It takes 2.17 eV to lift an electron across the band gap of CsGaSe3.

BGGS has a 3.26 eV band gap.

The band gap of NdGa2 is 0 eV, as it is metallic.

Ir2Ga9 has a band gap of 0 eV. It is a metal.